Elemental rubidium (Rb) is metallic, so its energy gap is 0 eV.

For Rb3Sb2Br9, Eg = 2.48 eV.

The energy gap of RbOs2O6 is 0 eV, as it is metallic.

RbTiPO5 exhibits an energy gap of 3.35 eV.